The gap is 4.5 eV for La2Sn2O7, 2.6 eV for In2O3(ZnO)3, 3.5 eV for Na2La2Ti3O10, 1.47 eV for GaCuO2 (Pna21), 7.0 eV for Sr2MgSi2O7 and 2.3 eV for NaFe(WO4)2.